Values from experiment

Measurements on K2Ta15O32 (R-3) yield a unit cell of a = 7.81 Å.
Measurements on C8H18O12U (P-1, 293 K) yield a unit cell of 10.1 Å³ per atom.
Measurements on Be2BO3F (R-3c, 153 K) yield a unit cell of a = 4.44 Å, c = 24.96 Å, 10.2 Å³ per atom.
By experiment, one obtains for Co3Sn2S2 (R-3m, powder, shandite, hexagonal setting) a unit cell of a = 5.37 Å, c = 13.18 Å.
Measurements on Pr2Ir3Sb4 (Pnma, orthorhombic Pr2Ir3Sb4 type, Pnma setting, 300 K) yield a unit cell of a = 16.13 Å, b = 4.55 Å, c = 10.94 Å.
Measurements on Ba2YIrO6 (Fm-3m, powder, cubic ordered double perovskite, 300 K) yield a unit cell of a = 8.35 Å.
Measurements on TaPt3 (P21/m) yield a unit cell of 15.3 Å³ per atom.
By experiment, one obtains for SnO2 (P42/mnm, powder, rutile) a unit cell of a = 4.74 Å, c = 3.19 Å.
By experiment, one obtains for ReSi (P213, powder) a unit cell of a = 4.78 Å.
By experiment, one obtains for LiMn2O4 (Fd-3m, powder) a unit cell of a = 8.24 Å.
Measurements on NaBi3O4Br2 (I4/mmm) yield a unit cell of a = 3.92 Å, c = 12.55 Å.
By experiment, one obtains for Bi0.9Sb0.1 (R-3m, rhombohedral A7) a unit cell of a = 4.54 Å, c = 11.85 Å.
By experiment, one obtains for Y2Zn17 (R-3m) a unit cell of a = 8.97 Å, c = 13.14 Å, 16.1 Å³ per atom.
Measurements on Na2MgSi5O12 (P2/c) yield a unit cell of 10.2 Å³ per atom.
Measurements on Bi9P2ClO18 (P21/c, 293 K) yield a unit cell of 15.0 Å³ per atom.
Measurements on WSi2 (I4/mmm) yield a unit cell of a = 3.21 Å.
By experiment, one obtains for Cu0.75Zn0.25Cr2Se4 (Fd-3m, 295 K) a unit cell of a = 10.38 Å.
Measurements on GdLu3S6 (P21/m) yield a unit cell of 22.5 Å³ per atom.
Measurements on Th (Im-3m) yield a unit cell of a = 4.11 Å, 34.7 Å³ per atom.
By experiment, one obtains for Pr4Se3N2 (C2/c) a unit cell of 24.1 Å³ per atom.
Measurements on BH5C5BrNO2 (P21/c, 295 K) yield a unit cell of 12.0 Å³ per atom.
By experiment, one obtains for TiO2 (I41/amd, anatase) a unit cell of a = 3.78 Å, c = 9.52 Å.
By experiment, one obtains for FeB2 (P6/mmm) a unit cell of a = 3.04 Å, c = 3.04 Å, 8.1 Å³ per atom.
Measurements on SrAsH3O5 (Pbca) yield a unit cell of a = 7.44 Å, b = 8.48 Å, c = 14.35 Å, 11.3 Å³ per atom.